SnS1.76Se0.24 is a semiconductor with a bandgap of about 1.95 eV. It takes 2.38 eV to lift an electron across the bandgap of Li2SnS3. Take the bandgap of Ga4SnSe7 to be 2.55 eV. SnS0.8Se1.2 has a wider bandgap (1.53 eV) than Ag2SnSe3 (0.81 eV). $E_g$(ZrSnS3) = 1.16 eV. The bandgap is 2.3 eV in CaSnN2, against 0.49 eV in hafnium nickel tin (HfNiSn). Cu2Tl2SnS4 is known to have a bandgap of around 1.4 eV. The bandgap of Tl2SnSe3 is approximately 1.3 eV.